Experimental results

compound, source, unit cell
"LiFePO4F (P-1, powder)", experimental, "a = 5.152 Å, b = 5.3 Å, c = 7.26 Å"
"C10H8Cl2CoN2 (P-1, 180 K)", experimental, 11.46 Å³ per atom
"CdH5C3N2Cl3 (C2/c, 173 K)", experimental, 14.01 Å³ per atom
BaFe2As0.48P1.52 (I4/mmm), experimental, "a = 3.866 Å, c = 12.592 Å"
SrCuBi (P63/mmc), experimental, "a = 4.62 Å, c = 8.84 Å"
TlTe (I4/mcm), experimental, "a = 12.961 Å, c = 6.18 Å"
RhPb2 (I4/mcm), experimental, "a = 6.651 Å, c = 5.853 Å, 21.58 Å³ per atom"
"Sr2BBrN2 (R-3m, powder)", experimental, c = 26.461 Å